It takes around 2.07 eV to lift an electron across the band gap of Cs₃Bi₂I₆Cl₃.

For Cs2SnCl2.68Br3.32, the band gap is 3.55 eV.